Ti0.4Zr0.6 (P63/mmc, 298 K) was studied experimentally, and its shear modulus equals 33.3 GPa.
Mg3Sb0.995Bi0.995Te0.01 (P-3m1) was studied experimentally, and its shear modulus equals 15.5 GPa.